The valence and conduction bands of Cu₂S (chalcocite) are separated by around 1.2 eV. BaGa₂SiS₆ is a wide-gap material. Its gap is 3.75 eV. E_g(CsZnAgS₂) = 2.12 eV. LaMg₆Ga₆S₁₆'s gap is 3.0 eV. The gap is 3.7 eV in K₂Zn₃S₄, against 1.38 eV in In₂FeS₄. GeS₂ is a wide-gap material whose gap is 3.4 eV. The gap of SbSI (1.84 eV) is narrower than that of Li₄SnS₄ (3.54 eV). For Cu2GeS2.4Se0.6, E_g = 1.57 eV.